Measured properties

Fe (Fm-3m, film): Wigner-Seitz radius of low-moment fcc Fe that is antiferromagnetic at low temperature (5-10 monolayers on Cu(001)), smaller than the 2.705 bohr of ferromagnetic high-moment films on the same substrate by measurement -> value 2.653 bohr